The conduction band of KAl0.33Te1.67O6 lies around 2.05 eV above its valence band. Cadmium telluromolybdate (CdMoTeO6) is characterized by a band gap of 3.59 eV.